Laboratory data

compound, source, heat capacity [J/(mol K)]
"Y3Al5O12 (Ia-3d, 295 K)", experimental, 358
"Be (P63/mmc, 298.15 K)", experimental, 16.44
"K2ReCl6 (Fm-3m, 298 K)", experimental, 214.8
"Os (P63/mmc, 298.15 K)", experimental, 24.69
"Ba(CuSb)2 (I4/mmm, 295 K)", experimental, 120
"Sr2SiO4 (P21/c, 298.15 K)", experimental, 134.3
"Gd2Hf2O7 (Fd-3m, 298.15 K)", experimental, 224.2
"C4H9NO3 (P212121, 298.15 K)", experimental, 155.3
"UO2 (Fm-3m, 298.15 K)", experimental, 63.6
"Li (Im-3m, 298.15 K)", experimental, 24.8
"BeSO4 (I-4, 298.15 K)", experimental, 85.68
"Mg(OH)2 (P-3m1, 298.15 K)", experimental, 77